Experimental results

HgBr2 (Cmc21) was studied experimentally, and its melting point equals 512 K. PuO2 (Fm-3m) was studied experimentally, and its melting point equals 3055 K. As measured, KHg2 (Imma) is found to have a melting point of 551 K. TiRu (Pm-3m) was studied experimentally, and its melting point equals 2403 K. Bi2WO6 (C2/m) was studied experimentally, and its melting point equals 1353 K. Sm2O3 (Im-3m) was studied experimentally, and its melting point equals 2598 K. As measured, Ni (Fm-3m) is found to have a melting point of 1728 K. Na3AlF6 (Fm-3m) was studied experimentally, and its melting point equals 1285 K. TlCuPSe3 (P21/c) was studied experimentally, and its melting point equals 820 K. Sb (R-3m) was studied experimentally, and its melting point equals 904 K. As measured, LiCN (Pnma) is found to have a melting point of 433 K. As measured, CaTiO3 (Pm-3m) is found to have a melting point of 2243 K. Na3AlF6 (Fm-3m) was studied experimentally, and its melting point equals 1284 K. PrNi5 (P6/mmm) was studied experimentally, and its melting point equals 1643 K. As measured, YbS (Fm-3m) is found to have a melting point of 2403 K. LiLuF4 (I41/a) was studied experimentally, and its melting point equals 1126 K.